| Material | $E_g$ (eV) |
|---|---|
| silver sulphite (Ag2SO3) | 3.31 |
| RuS1.92 | 1.29 |